What is the band gap of Cu₂ZnGeSe₄? It is about 1.63 eV.

The band gap of BaPd(SeO₃)₂ is around 2.15 eV.

It takes 1.98 eV to lift an electron across the band gap of Ga₂Se₃ (sphalerite).

The conduction band of Mg(ScSe₂)₂ lies 2.3 eV above its valence band.

Cu₂BaGeSe₄ and Mg₂GeSe₄ have band gaps of 1.88 and 2.02 eV, respectively.